The band gap is 0 eV for CoIn8Y2 and 0 eV for YPtIn.